| Compound | Bandgap (eV) |
|---|---|
| Ba3In2O5Cu2S0.5Se1.5 | 1.44 |
| Cu3LuS3 | 1.5 |
| Cu2Sn3S7 | 0.93 |
| ScCu | 0 |